composition & method & shear modulus [GPa] \\
\hline
SnS (Pnma, polycrystal, 97% dense) & experiment & 23.11 \\
KNiF3 (Pm-3m) & experiment & 45.6 \\